Band-gap energy
- U₃Si: 0 eV
- Ir₃Si₅: 1.2 eV
- BaSi₂: 1.3 eV
- ReSi₂: 0.13 eV
- Os₂Si₃: 2.3 eV
- Li₂BaSiSe₄: 2.47 eV
- BaPtSi₃: 0 eV
- Ba₂Si₅N₈: 4.43 eV
- Al₄SiC₄: 2.5 eV
- Y₄AlSiNO₈: 4.56 eV